E_g(Bi2OS2) = 0.99 eV. The band gap of Li2HfTeO6 (3.98 eV) is narrower than that of silica (SiO2) (9.0 eV). Take the band gap of ScCuCa0.01O2 to be about 3.91 eV. Chromium(III) oxychloride is characterized by a band gap of 2.8 eV. Indium oxide is a semiconductor with a band gap of 2.8 eV. Zirconium titanate possesses a band gap of 3.65 eV. The conduction band of calcium ferrite (CaFe2O4) lies 1.9 eV above its valence band. How wide is the band gap in cadmium pyrotantalate (Cd2Ta2O7)? It's 3.35 eV. For Tm(IO3)3, E_g = 4.1 eV.